Ga5V2 is metallic, so its band gap is 0 eV.

Gallium monosulfide (GaS) ($E_g$ = 2.5 eV) is a semiconductor.

How wide is the band gap in In0.7Ga0.3As? It's approximately 0.58 eV.

CoGa3 is a metallic conductor, and has no band gap.

$E_g$(CuGa3S5) = 2.4 eV.

CdGaInS4 ($E_g$ = 2.58 eV) is a semiconductor.

For GaTe0.6Se0.4, $E_g$ = 1.78 eV.

PuCoGa5 is a metal ($E_g$ = 0 eV).

The valence and conduction bands of GaInO3 are separated by 3.3 eV.

For digallium tritelluride, $E_g$ = 1.1 eV.